| Compound | $E_g$ (eV) |
|---|---|
| Ir₂Ga₉ | 0 |
| Ge₇Ir₃ | 0 |
| Ir₂Lu | 0 |
| IrAsSb | 0.4 |
| UPt₄Ir | 0 |
| iridium(IV) selenide | 1.0 |
| Ir₂Y | 0 |
| LaIr₅ | 0 |
| CeIr₅ | 0 |
| Ir₅Th | 0 |